Table 6. Band gap of some solids
Material	E_g (eV)
Pb7Bi4Se13	0.29
CsPbBr1.2Cl1.8	2.65